NdInAg2 (Fm-3m) | measured | unit cell a = 7.04 Å
CuH6C6Br2N4Cl2 (C2/c, 295 K) | measured | unit cell 14.9 Å³ per atom
VCoSi (Pnma, powder) | measured | unit cell a = 5.94 Å
C4H9NO2 (C2/m, 298 K) | measured | unit cell 8.4 Å³ per atom
CaFe2As2 (I4/mmm, tetragonal ThCr2Si2-type, 300 K) | measured | unit cell a = 3.87 Å, c = 11.66 Å
Ti0.906Hf0.094NiSn (F-43m, half-Heusler cubic) | measured | unit cell a = 5.94 Å
BH3OF4 (P-1) | measured | unit cell 9.8 Å³ per atom
Fe3P2O8 (P21/c, 60 K) | measured | unit cell 11.5 Å³ per atom
C20H8S2 (P21/c, 173 K) | measured | unit cell a = 9.66 Å, b = 4.37 Å
KAuI3 (P21/c) | measured | unit cell 39.0 Å³ per atom
HoAlGe (Cmcm, powder, 295 K) | measured | unit cell a = 4.03 Å, b = 10.34 Å, c = 5.72 Å
Cu2ZnSnS0.84Se3.16 (I-4) | measured | unit cell a = 5.65 Å, c = 11.26 Å
C2H7N3O2 (P-1, 293 K) | measured | unit cell a = 4.34 Å, b = 6.3 Å, c = 8.54 Å
Ce4Co2In0.986Ge4 (C2/m, 173 K) | measured | unit cell a = 15.94 Å, b = 4.34 Å, c = 7.26 Å
Sc2SO2 (P63/mmc) | measured | unit cell a = 3.52 Å, c = 12.52 Å
Rb2PtCl6 (Fm-3m) | measured | unit cell a = 9.88 Å, 26.8 Å³ per atom